[measured] InP (F-43m, nanostructure): Linear temperature coefficient of the A1(TO) Raman frequency of wurtzite InP over 123-873 K (negative: softens on heating), against -0.01568 cm-1/K for the TO mode of zinc blende InP in the same study: value = -0.01536 cm-1/K